Forbidden gap
- SrNi2As2: 0 eV
- Sr2SnO4: 4.6 eV
- SrZnGeS4: 3.63 eV
- Sr2MgWO6: 3.6 eV